Another example is Sm₂Ti₂S₂O₅, with a band gap of 2.0 eV.

SmCo₉Si₄ is a metal, with no band gap.

SmSF has a 2.53 eV band gap.

Another example is Sm₂Mn₃Sb₄S₁₂, with a band gap of around 1.5 eV.

What is the band gap of B₄Rh₄Sm? It has none, as it is a metal.

SmMo₆Se₈ is a metallic conductor, and has no band gap.

With a band gap of about 2.2 eV, CsSmGeSe₄ is a semiconductor.

MgPtSi is a metal, with no band gap.

YCo₉Si₄ is metallic, so its band gap is 0 eV.

Lu₂Si₂O₇ has a band gap of 7.15 eV.